Ag3AuTe2 is a semiconductor. Its energy gap is 0.58 eV.

Ag3AsS3 has an energy gap of 2.0 eV.

For Cs2TiAg2S4, the energy gap is approximately 2.44 eV.

For KAg3Se2, the energy gap is 1.0 eV.